KPb2C2O6F
Forbidden gap: 3.9 eV

Pb0.97Sn0.03Se
Forbidden gap: 0.24 eV

lead(II,IV) oxide (Pb3O4)
Forbidden gap: 2.14 eV

PbTe0.5Se0.35S0.15
Forbidden gap: 0.33 eV

Sr1.31Pb0.69GeSe4
Forbidden gap: 1.65 eV

TmSbPd
Forbidden gap: 0.09 eV

Pd1.5Te2
Forbidden gap: 0 eV

CePdAl3
Forbidden gap: 0 eV

K2PdC2
Forbidden gap: 2.55 eV

SrPd2Bi2
Forbidden gap: 0 eV